The accepted value for the band gap of cobalt tantalate is around 3.22 eV. It takes approximately 4.6 eV to lift an electron across the band gap of lithium cobalt(II) phosphate (LiCoPO4). The band gap of TiCo is 0 eV, as it is metallic. U2Co3Si5 is metallic, so its band gap is 0 eV. It takes around 0.22 eV to lift an electron across the band gap of Hf3Co(CuS4)2. PdCoO2 has a band gap of 0 eV. It is a metal.